Table 1. Band gap of some solids
Material	Eg (eV)
CdLa2O2Se2	3.3
CsAgPSe3	2.55
Li0.5Ag0.5GaSe2	2.2
ZrSe3	1.1